Experimental results

composition, source, unit cell
"C5H5N (P-1, 123 K)", lab-measured, 9.4 Å³ per atom
Fe2Te4ClO12 (P-1), lab-measured, 14.5 Å³ per atom
LaC2 (I4/mmm), lab-measured, "a = 3.93 Å, c = 6.57 Å"
Mn4Al11 (P-1), lab-measured, 14.5 Å³ per atom
NdZn (Pm-3m), lab-measured, "a = 3.66 Å, 24.5 Å³ per atom"
"MnP2H24C4N4Cl4O6 (P21/c, 293 K)", lab-measured, 9.6 Å³ per atom
"C6H7NCl2 (C2/c, 133 K)", lab-measured, 11.2 Å³ per atom
LiF (Fm-3m), lab-measured, a = 4.02 Å
Cs2PoI6 (Fm-3m), lab-measured, a = 11.79 Å
AlFe1.8Ni0.2B2 (Cmmm), lab-measured, "a = 2.93 Å, b = 11.04 Å, c = 2.87 Å"
AlAg2 (P63/mmc), lab-measured, "a = 2.88 Å, c = 4.62 Å"
LiYSi (P-62m), lab-measured, "a = 7.02 Å, c = 4.21 Å"
"Gd2InSbO7 (Fd-3m, powder, cubic pyrochlore, 295 K)", lab-measured, a = 10.45 Å
"C5H12O5 (P1, 293 K)", lab-measured, 7.7 Å³ per atom
Mn15Si26 (I-42d), lab-measured, "a = 5.53 Å, c = 65.31 Å, 12.2 Å³ per atom"
DySiIr (Pnma), lab-measured, "a = 6.82 Å, b = 4.19 Å, c = 7.44 Å, 17.7 Å³ per atom"
"Zn4B6O13 (I-43m, powder, 300 K)", lab-measured, a = 7.48 Å
"C18H16MnN5O4 (P-1, 296 K)", lab-measured, 10.0 Å³ per atom
"Li4TbF8 (Pnma, 293 K)", lab-measured, "a = 9.66 Å, b = 9.74 Å, c = 5.72 Å, 10.3 Å³ per atom"
Na2ThP2O8 (C2/c), lab-measured, 12.3 Å³ per atom
"Fe2Pb3WO9 (Pm-3m, 300 K)", lab-measured, a = 3.98 Å
"CaH4C4O6 (C2221, 293 K)", lab-measured, "a = 7.62 Å, b = 9.95 Å, c = 7.22 Å, 9.1 Å³ per atom"
"NdCo2Ge2 (I4/mmm, powder, ThCr2Si2-type tetragonal, 300 K)", lab-measured, "a = 4.04 Å, c = 10.17 Å"
"K2MnPO3F4 (P21/c, 293 K)", lab-measured, 15.0 Å³ per atom